Consider Cu4SnS4, which has a band gap of 0.92 eV. Copper is metallic, so its band gap is 0 eV. Eg(Cu2Tl2SnS4) = 1.4 eV. With a band gap of approximately 0.95 eV, copper indium telluride (CuInTe2) is a semiconductor.